Some typical values of the band gap are 1.2 eV for CuTe₂Br, 1.5 eV for BiSeBr, 4.1 eV for CsCdBr₃ and 3.4 eV for SnBr₂.